For URhGa, the forbidden gap is zero.

Ga2O3 (β) has a 4.85 eV forbidden gap.

The forbidden gap of gallium(III) arsenide (GaAs) is approximately 1.42 eV.

HgGaInS4 has a forbidden gap of around 2.41 eV.

Mo8Ga41 has a forbidden gap of 0 eV. It is a metal.

Silver gallium ditelluride's forbidden gap is 1.32 eV.